For CdIn2Se4 (α), E_g = 1.51 eV. For Ba3Ta2Se9, E_g = 1.6 eV.